Cs1.96K0.04AgBiBr6 possesses a band gap of around 1.75 eV.

SrCsFe4As4 is a metal, with no band gap.

Cs2Nb4O11 is a wide-gap material. Its band gap is 3.7 eV.

CsCdCeSe3 has a band gap of about 2.4 eV.

Another example is Cs2NaScI6, with a band gap of 3.1 eV.

CsPb2Br5 is a wide-gap material whose band gap is approximately 3.4 eV.

CsMg0.25W1.75O6 is characterized by a band gap of 3.5 eV.

C8Cs is a metal (E_g = 0 eV).

CsCdGdSe3's band gap is around 2.6 eV.

For Cs2InP2S7, E_g = 3.24 eV.